Al(HO)3 (P212121) by measurement -> unit cell a = 5.063 Å